Reported measurements

By experiment, one obtains for Ti0.895Cr0.105C0.979 (Fm-3m) a unit cell of a = 4.308 Å.
By experiment, one obtains for C7H8AgN3O4 (P-1, 153 K) a unit cell of 10.18 Å³ per atom.
Measurements on HfCuHg2 (F-43m) yield a unit cell of a = 6.97 Å, 21.16 Å³ per atom.
Measurements on Sr2CuO3 (Immm, powder) yield a unit cell of a = 3.496 Å.
Measurements on Cs2PdI6 (Fm-3m) yield a unit cell of a = 11.332 Å.
By experiment, one obtains for PrSi (Pnma, powder) a unit cell of a = 8.243 Å, b = 3.941 Å, c = 5.918 Å.
Measurements on NdP5O14 (P21/c, 170 K) yield a unit cell of 12.79 Å³ per atom.
By experiment, one obtains for SrN2O6 (Pa-3) a unit cell of a = 7.81 Å, 13.23 Å³ per atom.
By experiment, one obtains for CdRh2O4 (Fd-3m, powder) a unit cell of a = 8.722 Å.
By experiment, one obtains for ReH6C3O3S (P-1, 173 K) a unit cell of 11.32 Å³ per atom.
By experiment, one obtains for Ba0.95Y0.05TiO3 (P4mm, 295 K) a unit cell of a = 3.989 Å, c = 4.038 Å.
Measurements on BaH2Cl2O7 (C2/c) yield a unit cell of 13.44 Å³ per atom.
By experiment, one obtains for C20H8N2S4 (P21/c, 173.1 K) a unit cell of b = 3.894 Å.
By experiment, one obtains for C16H8Cl2N2O2 (P21/c, 100 K) a unit cell of c = 11.709 Å.
By experiment, one obtains for Mn3Rh (Pm-3m, powder, 293 K) a unit cell of a = 3.813 Å.
By experiment, one obtains for YAl3 (P63/mmc) a unit cell of a = 6.276 Å, c = 4.582 Å.
Measurements on H8C2N4O3 (P21/c, 293 K) yield a unit cell of 8.65 Å³ per atom.
Measurements on C4H12Cl2PtS2 (P21/c, 295 K) yield a unit cell of b = 6.018 Å.
Measurements on Rb (Im-3m, 77 K) yield a unit cell of a = 5.609 Å, 88.23 Å³ per atom.
By experiment, one obtains for CaGe0.85Si0.15O3 (P-1) a unit cell of a = 7.232 Å.
Measurements on BaCuSi4O10 (P4/ncc) yield a unit cell of a = 7.447 Å, c = 16.138 Å, 13.98 Å³ per atom.
Measurements on RbTaN2 (Pbca, powder, 293 K) yield a unit cell of a = 6.063 Å, b = 12.006 Å, c = 17.02 Å.
Measurements on Er2CdS4 (Fd-3m) yield a unit cell of a = 11.1 Å, 24.42 Å³ per atom.
By experiment, one obtains for ZnHg(SCN)4 (I-4) a unit cell of c = 4.441 Å.